With a band gap of about 3.02 eV, Bi₄B₂O₉ is a wide-gap material. NbB is a metal (Eg = 0 eV). The band gap of ZrB is 0 eV, as it is metallic. DyNi₂B₂C is metallic, so its band gap is 0 eV. TaB₂ is a metal, with no band gap. Cr₂B is a metallic conductor, and has no band gap.